Eg(Ge0.969Ga0.026Mo0.005O2) = 4.6 eV.

Another example is Gd2MoO6, with a band gap of approximately 3.28 eV.

For YMoB4, the band gap is 0.28 eV.

Tc3Mo has a band gap of 0 eV. It is a metal.

What is the band gap of SiMo3? It has none, as it is a metal.

The valence and conduction bands of Dy2Mo2O7 are separated by about 0.17 eV.